Going from lead(II) selenide to Se0.5Te0.5, the band gap rises from 0.27 eV to 0.75 eV.

Ga2Se0.6Te2.4 has a band gap of around 1.2 eV.

The band gap of Mg₂GeSe₄ is around 2.02 eV.